Cu6Ge6O18
Energy gap: 3.47 eV

CsH3(SeO3)2
Energy gap: 4.77 eV

Y4Ti(SeO)4
Energy gap: 0.32 eV

CuB2O4
Energy gap: 4.0 eV

Ba2CaWO6
Energy gap: 3.6 eV

Li2CO3
Energy gap: 7.5 eV